Table 7. Bandgap of some solids
Material	Eg (eV)
LaRhP	0
LaTa3O9	3.87
LaOBr	5.35
La2NiGe3	0